UPdSn has a forbidden gap of 0 eV. It is a metal.

What is the forbidden gap of ZnSnP2 (chalcopyrite)? It is about 1.66 eV.

The forbidden gap in Cs2SnS14 amounts to 2.44 eV.

How wide is the forbidden gap in Cu2BaSnSe3S? It's approximately 1.55 eV.

BaZnSnS4 (Eg = 3.25 eV) is a wide-gap material.

Ca2SnS4 is a semiconductor with a forbidden gap of 2.32 eV.

Consider Ag2BaSnSe4, which has a forbidden gap of about 1.42 eV.

What is the forbidden gap of CuCrSnSe4? It is approximately 0.5 eV.

The forbidden gap of Cs2Ag2SnS4 is 2.72 eV.

SnZrSe3 exhibits a forbidden gap of 1.07 eV.